Reported measurements

[experimental] LaGaO3 (Pnma): Approximate fall in the first-order structural (orthorhombic to rhombohedral) transition temperature per mol% of La replaced by Sr, from 0 to 1% Sr (positive means the transition is lowered): value = 23.3 degC per mol% Sr